In the laboratory, Sr2B5H3O11 (P1, 296 K) shows a unit cell of 9.97 Å³ per atom.
According to lab measurements, CuGaSe2 (I-42d) has a unit cell of a = 5.618 Å.
According to lab measurements, C15H24CrN3 (R3, 293 K) has a unit cell of a = 13.722 Å, c = 7.195 Å, 9.09 Å³ per atom.
In the laboratory, IrS2 (Pnma) shows a unit cell of a = 19.791 Å, b = 3.567 Å, c = 5.624 Å, 16.54 Å³ per atom.
According to lab measurements, Ba0.8Sr2.2AlO4F (I4/mcm) has a unit cell of a = 6.885 Å, c = 11.186 Å.
In the laboratory, B3Ru2 (P63/mmc) shows a unit cell of a = 2.905 Å, c = 12.812 Å, 9.36 Å³ per atom.
According to lab measurements, Mn3GeN0.75 (I4/mcm, 295 K) has a unit cell of a = 5.431 Å, c = 8.119 Å.
According to lab measurements, Zn0.35Cd0.65S (P63mc) has a unit cell of a = 4.009 Å, c = 6.554 Å.